Reported measurements

Researchers measured FeO2 (P1) and found that its unit cell is 14.21 Å³ per atom.
Researchers measured SrGaSn (P63/mmc) and found that its unit cell is a = 4.552 Å, c = 18.664 Å, 27.91 Å³ per atom.
Researchers measured UTcC2 (Pnma) and found that its unit cell is a = 5.4 Å, b = 3.22 Å, c = 10.9 Å.
Researchers measured DyAgGa (Imma) and found that its unit cell is a = 4.521 Å, b = 7.054 Å, c = 7.798 Å.
When C2H3O2 (P21/c, 298 K) is measured, the unit cell is 8.92 Å³ per atom.
Researchers measured Ba3YbRu2O9 (P63/mmc) and found that its unit cell is a = 5.862 Å, c = 14.432 Å, 14.31 Å³ per atom.
Researchers measured CuH10C6N4Cl4 (P-1, 173 K) and found that its unit cell is 12.99 Å³ per atom.
When Au0.25Pd0.75Te2 (P-3m1) is measured, the unit cell is a = 4.068 Å, c = 5.127 Å.
When TaP0.83 (I41md, 295 K) is measured, the unit cell is a = 3.316 Å, c = 11.335 Å.
When VP2O7 (P21) is measured, the unit cell is 12.38 Å³ per atom.
Researchers measured P2Pd3S8 (P-3m1) and found that its unit cell is a = 6.836 Å, c = 7.239 Å, 22.54 Å³ per atom.
Researchers measured UN (Fm-3m) and found that its unit cell is a = 4.89 Å, 14.62 Å³ per atom.
When PH3O4 (P212121, 295 K) is measured, the unit cell is a = 4.583 Å, b = 8.411 Å, c = 14.242 Å, 8.58 Å³ per atom.
Researchers measured C10H12Br2CuN4O2 (P-1, 123 K) and found that its unit cell is 10.84 Å³ per atom.
Researchers measured HgH4C6BrNO2 (C2/c, 293 K) and found that its unit cell is 12.73 Å³ per atom.
When Hg2SO4 (P2/c, 295 K) is measured, the unit cell is a = 6.277 Å, b = 4.429 Å, c = 8.36 Å.